TlCl has a 3.2 eV band gap. CsTl0.9Cl3 is known to have a band gap of approximately 2.5 eV. For Tl3VS4, $E_g$ = 1.8 eV. $E_g$(CdTl2Se4) = 0.84 eV.